| Compound | E_g (eV) |
|---|---|
| In0.4Ga1.6HgSe4 | 1.99 |
| gallium(III) iodate | 3.94 |
| Cu0.665Ga0.635Ge0.36S2 | 2.28 |
| Zn0.9Ga0.1N0.1O0.9 | 2.82 |